The band gap is 4.0 eV for Li4WO5, 0 eV for Ge10Lu5Rh4, 0 eV for LuNi4P2 and 3.8 eV for Lu3NbO7.